| Compound | Eg (eV) |
|---|---|
| YMo6S8 | 0 |
| IrMo3 | 0 |
| MoAl2 | 0 |
| MoTe2 | 1.0 |
| BMo2 | 0 |
| Ti0.625Mo0.375 | 0 |